composition & method & value [V] \\
\hline
PdSe2 (Pbca, 77 K): Approximate sample bias of the localized empty state at a single Se vacancy in the topmost Se layer of cleaved bulk PdSe2, in tunnelling spectra (positive means above the Fermi level); the state lies in the low-energy part of the conduction band & experiment & 0.5 \\